For ZrB12, the gap is zero. B2OsY is metallic, so its gap is 0 eV. For CeCo12B6, the gap is zero. What is the gap of WB2? It has none, as it is a metal. Nb5SiB2 is a metal, with no gap. La2CaB10O19 possesses a gap of 8.3 eV.